cesium auride (CsAu)
Forbidden gap: 2.5 eV

cesium vanadium trioxide (CsVO3)
Forbidden gap: 3.1 eV

K2CsSb
Forbidden gap: 1.0 eV

Cs(SbS2)2
Forbidden gap: 2.05 eV